BiGaTeO6
Bandgap: 3.49 eV

calcium gallium sulfide
Bandgap: 4.2 eV

GaMo3
Bandgap: 0 eV

Al0.4Ga0.6Sb
Bandgap: 1.16 eV

UNi2Ga
Bandgap: 0 eV

GaP0.2As0.8
Bandgap: 1.65 eV

InGaZn9O12
Bandgap: 3.02 eV

Ga2.5As1.5Se1.5
Bandgap: 1.6 eV

Ga2SeTe2
Bandgap: 1.27 eV

Ba2YGaTe5
Bandgap: 1.08 eV